Energy gap
- MnO2 (β): 0.26 eV
- manganese gallium sulfide (MnGa2S4): 3.47 eV
- Mo3Ru: 0 eV
- KMo6S8: 0 eV
- lanthanum(III) molybdate: 3.6 eV
- trimolybdenum phosphide: 0 eV